SrSn0.8Al0.2O3
Bandgap: 4.0 eV

PrFeO₃
Bandgap: 1.99 eV

Ho₄O₄Se₃
Bandgap: 1.34 eV

tetratitanium heptaoxide (Ti₄O₇)
Bandgap: 0.25 eV

cerium(IV) oxide
Bandgap: 3.2 eV

Cd(SbO₃)₂
Bandgap: 3.48 eV

strontium hafnate
Bandgap: 6.1 eV

barium tetratitanate
Bandgap: 3.7 eV

strontia (SrO)
Bandgap: 5.8 eV

CsCa₂Nb₃O₁₀
Bandgap: 3.65 eV